Cs₃Bi₂I₆Cl₃ has a 2.07 eV gap.

TlBiS₂ is a narrow-gap material. Its gap is approximately 0.4 eV.

For Bi1.5Sb0.5Te1.7Se1.3, $E_g$ = 0.24 eV.

Cs3Sb0.26Bi1.74Cl9 ($E_g$ = 2.95 eV) is a semiconductor.

The gap in AgBi(PS₃)₂ amounts to around 1.7 eV.

The gap in Ge₃Bi₂Te₆ amounts to 0.24 eV.